SrAl₂O₄ is known to have a bandgap of 6.5 eV.

Sr₂ZnCu₂(SO)₂ possesses a bandgap of 2.7 eV.

For SrIr₂, the bandgap is zero.

Going from Sr₂ZnTeO₆ to Sr₂Mg(BO₃)₂, the bandgap rises from 4.14 eV to 7.21 eV.

SrY₂S₄ has a bandgap of 3.1 eV.